TbMn2O5 exhibits a bandgap of 1.4 eV.

What is the bandgap of CeV2BiO8? It is about 1.69 eV.

ZnSnO3 is known to have a bandgap of about 3.5 eV.

Nb2Sn2O7 is a semiconductor whose bandgap is 2.3 eV.

The conduction band of Ag2Ta4O11 lies 3.9 eV above its valence band.

What is the bandgap of NaLa(WO4)2? It is around 4.07 eV.

Tb4O4Se3 is characterized by a bandgap of 1.38 eV.

The bandgap in CuBi2O4 amounts to about 1.75 eV.

Another example is LaNb3O9, with a bandgap of 3.22 eV.

Ag2Nb4O11 exhibits a bandgap of around 3.1 eV.